Values from experiment

[lab-measured] Li2TiSiO5 (P4/nmm, powder): static permittivity = 9.89
[lab-measured] GdScO3 (Pnma, orthorhombic perovskite, along a, 300 K): static permittivity = 19.2
[lab-measured] Ba0.92Ca0.08MoO4 (I41/a): static permittivity = 9.3
[lab-measured] Al2O3 (R-3c, in the basal plane, at 300 K, by the method of substitution, on a single crystal): static permittivity = 9.39
[lab-measured] La2CoMnO6 (P21/c, ceramic, monoclinic ordered double perovskite, 300 K): static permittivity = 15.84
[lab-measured] Ba2Sr3Nb4O15 (P-3c1, 95% dense): static permittivity = 51
[lab-measured] Pb0.8Sn0.2Se (Fm-3m, 300 K): static permittivity = 235
[lab-measured] Bi0.1Y0.9VO4 (I41/amd): static permittivity = 13.49
[lab-measured] Ba0.9Ca0.1ZrO3 (Pm-3m): static permittivity = 53
[lab-measured] Sr2NbAlO6 (Fm-3m, polycrystal, 90 K): static permittivity = 18.7
[lab-measured] CsBr (Pm-3m, 4.2 K): static permittivity = 6.38
[lab-measured] Mg0.84Cu0.16Al2O4 (Fd-3m): static permittivity = 8.26
[lab-measured] Sr2CoSi2O7 (P-421m, in the basal plane): static permittivity = 8.93
[lab-measured] MnO (Fm-3m, rocksalt, paramagnetic, 300 K): static permittivity = 20.75
[lab-measured] BaV2O6 (C222, polycrystal): static permittivity = 11.2
[lab-measured] Bi0.6Y0.4VO4 (I41/amd): static permittivity = 30.9
[lab-measured] CaV2O6 (C2/m, powder): static permittivity = 10.2
[lab-measured] PrGaO3 (Pnma): static permittivity = 24
[lab-measured] Ba3Ta2NiO9 (P-3m1, polycrystal): static permittivity = 23
[lab-measured] CdF2 (Fm-3m, cubic fluorite): static permittivity = 8
[lab-measured] Ga2O3 (R-3c, film, alpha, corundum, along c, 300 K): static permittivity = 18.01
[lab-measured] NaTaO3 (Pnma, polycrystal): static permittivity = 113.8
[lab-measured] Ba3CoNb2O9 (P-3m1): static permittivity = 31
[lab-measured] SiO2 (P3221, along c, at 1 kHz, at 300 K, by the method of substitution, on a single crystal): static permittivity = 4.64
[lab-measured] SrCO3 (Pnma, powder, 298 K): static permittivity = 8.85
[lab-measured] InSe (R3m, in the basal plane): static permittivity = 10.9
[lab-measured] Ca4GdB3O10 (Cm, along a): static permittivity = 10.5
[lab-measured] Sr3Ti2O7 (I4/mmm, ceramic, Ruddlesden-Popper n=2, 300 K): static permittivity = 57.9
[lab-measured] K2PtBr4 (P4/mmm, in the basal plane): static permittivity = 7.06
[lab-measured] Al2ZnO4 (Fd-3m): static permittivity = 8.5
[lab-measured] BN (P63/mmc, few layer, hexagonal, layered, along c): static permittivity = 3
[lab-measured] PbZrO3 (Pbam, ceramic): static permittivity = 220